Values from experiment

composition & method & value [MPa] \\
\hline
CaFe2As2 (Fmmm, orthorhombic to collapsed tetragonal (ThCr2Si2-type), 50 K): orthorhombic to collapsed tetragonal, hydrostatic, increasing pressure; lower bound of 350-400 MPa range & experiment & 350 \\